Reported measurements

Experiments find that USeS (Pnma, 2 K) has a saturation moment per atom of 0.36 μB. Experiment gives ErTiGe (P4/nmm, polycrystal, 2 K) a saturation moment per atom of 2.8 μB. Experiments find that Mn0.87Fe0.0967Ga0.3333 (P63/mmc, 5 K) has a saturation moment per atom of 0.031 μB. Experiments find that ErCo2B2C (I4/mmm, polycrystal, 1.4 K) has a saturation moment per atom of 1.2 μB.